The forbidden gap of Pb0.88Ge0.12Se (0.28 eV) is narrower than that of TaIrGe (1.64 eV). Sr2GeSe4 has a 2.0 eV forbidden gap. The forbidden gap in Cu0.59Ga0.575Ge0.42S2 amounts to 2.41 eV.